The valence and conduction bands of Al2Ru are separated by 0.3 eV.

For B2Ru3Th, the band gap is zero.

What is the band gap of LaRu4As12? It has none, as it is a metal.

The conduction band of RuSe2 lies 0.9 eV above its valence band.

The band gap of Pb2Ru2O6.5 is 0 eV, as it is metallic.

TiSiRu2 possesses a band gap of 0.24 eV.